Laboratory data

SrS (Fm-3m) by measurement -> unit cell a = 6.02 Å
SiAg6SO8 (I41/amd) by measurement -> unit cell a = 7.06 Å, c = 17.66 Å, 13.8 Å³ per atom
BiH12C3S3N6Cl3 (Cc, 301 K) by measurement -> unit cell 14.0 Å³ per atom
MnC5N8H6 (Fdd2, 103 K) by measurement -> unit cell a = 15.86 Å, b = 30.59 Å, c = 7.43 Å, 11.3 Å³ per atom
TaTlGe3O9 (P-6c2) by measurement -> unit cell a = 7.04 Å, c = 10.12 Å, 15.5 Å³ per atom
TmHg (Pm-3m) by measurement -> unit cell a = 3.63 Å, 24.0 Å³ per atom
TlInTe2.04 (I4/mcm) by measurement -> unit cell a = 8.48 Å, c = 7.19 Å
NiH4C5N3 (P21/c, 298 K) by measurement -> unit cell 12.2 Å³ per atom
YFe1.6Mn0.4Si2 (I4/mmm) by measurement -> unit cell a = 3.92 Å
NaH7C2S2O4 (Pna21, 223 K) by measurement -> unit cell a = 23.43 Å, b = 5.03 Å, c = 6.13 Å, 11.3 Å³ per atom
Ni0.7Mn0.3 (Fm-3m) by measurement -> unit cell a = 3.62 Å
Fe2.92GeTe2 (P63/mmc, 295 K) by measurement -> unit cell a = 4 Å, c = 16.35 Å
CaSi2 (R-3m, powder, 6R polytype, hexagonal setting) by measurement -> unit cell a = 3.86 Å, c = 30.65 Å
CdRe2H8C2S2N4O8 (P-1, 292 K) by measurement -> unit cell 12.8 Å³ per atom
C4H10Cl2N6O4Zn (P21/c) by measurement -> unit cell a = 8.02 Å, b = 7.26 Å, c = 11.54 Å
Mn2.9Ni0.1In (P-43m, cubic gamma-brass structure, 300 K) by measurement -> unit cell a = 9.4 Å
EuCu2Sn2 (C2/m, powder) by measurement -> unit cell a = 11.1 Å, b = 4.31 Å, c = 4.82 Å
YbH9C5N2O8 (C2, 293 K) by measurement -> unit cell 9.7 Å³ per atom
C9H3Co2FO6 (C2/c, 150 K) by measurement -> unit cell 11.0 Å³ per atom
CuH10C4IN2 (C2/m, 293 K) by measurement -> unit cell 10.3 Å³ per atom
Cs7U8V2ClO32 (Pmmn) by measurement -> unit cell a = 11.77 Å, b = 21.46 Å, c = 7.5 Å, 18.9 Å³ per atom
Zr5Re24 (I-43m) by measurement -> unit cell a = 9.64 Å, 15.5 Å³ per atom
C21H24AsF6O6 (P-1) by measurement -> unit cell 10.1 Å³ per atom
KSmP4O12 (C2/c) by measurement -> unit cell 13.4 Å³ per atom